CsHgBr3's band gap is 3.0 eV. Cs3Sb0.26Bi1.74Cl9 possesses a band gap of approximately 2.95 eV.